| composition | value [muB], measured |
|---|---|
| CrAs (Pnma, powder, 4 K): Ordered Cr moment in helimagnetic CrAs at ambient pressure and 4 K (unstrained reference of a hydrostatic-pressure series) | 1.724 |
| Sm2MnNiO6 (P21/c, film, 5 K): Saturation moment per Sm2NiMnO6 formula unit at 5 K of a film with 19% Ni/Mn antisite disorder (Ni and Mn swapped; share of Ni-Ni neighbours by EXAFS, 50% being random); down from 4.96 muB at 5% | 3.43 |
| Sm2MnNiO6 (P21/c, film, 5 K): Saturation moment per Sm2NiMnO6 formula unit at 5 K of a film with 5% Ni/Mn antisite disorder (Ni and Mn swapped; share of Ni-Ni neighbours by EXAFS, 50% being random); the best-ordered reference, falling to 3.43 muB at 19% and 0.34 muB at 47% | 4.96 |
| Sm2MnNiO6 (P21/c, polycrystal, 5 K): Magnetic moment per Sm2NiMnO6 formula unit at 5 K and 70 kOe with 11.8% Ni/Mn antisite disorder (Ni on Mn sites paired with Mn on Ni sites); down from 5.56 muB at 3.8% | 5.21 |
| Co (P63/mmc, film, 10 K): Orbital moment induced per Pd atom (±20%) at 10 K, magnetized along the film normal, in a close-packed Co/Pd multilayer with 4 planes of Co and 8 of Pd per period | 0.02 |
| CoPt (P4/mmm, film): Spin moment induced on each Pt atom in ferromagnetic L1_0 CoPt (positive = parallel to the Co spins), from X-ray magnetic circular dichroism; orbital part not included | 0.35 |
| MnTe (P63/mmc, powder, 250 K): Ordered Mn moment of MnTe at 250 K under 1 GPa hydrostatic pressure: 2.93 +/- 0.07 muB, down from 3.12 muB at ambient pressure and 250 K (thermally reduced, not the saturation value) | 2.93 |